Table 1. Band gap of some solids
Material	Eg (eV)
boron trisulfide (B₂S₃)	3.7
B4.3C	2.09
titanium monoboride	0
calcium hexaboride	1.0
Re₃B	0
B (β-rhombohedral)	1.56
cesium triborate	7.42
B₄Ru₄Sc	0
LaBS₃	3.18
ErB₄Rh₄	0